| Crystal | Eg (eV) |
|---|---|
| BaHfN₂ | 2.17 |
| Ba2As1.25Bi0.75Se5 | 1.37 |
| BaZr0.8Sn0.2O3 | 4.5 |
| Ba3In2O5Cu2S0.5Se1.5 | 1.44 |
| BaV₂SeO₈ | 2.13 |
| BaZrO₃ | 5.3 |
| BaCrO₄ | 2.63 |
| Ba₂GdInSe₅ | 2.24 |
| LiBaF₃ | 9.8 |
| Ba₂AlSbS₅ | 2.57 |